For elemental uranium, the band gap is zero. U3Ni3Sb4 has a 0.27 eV band gap. U3Sb4Co3 is a metal, with no band gap. It takes about 2.3 eV to lift an electron across the band gap of uranium(VI) oxide. What is the band gap of UAl3Ni2? It has none, as it is a metal. Triuranium silicide (U3Si) has no band gap: it is a metal.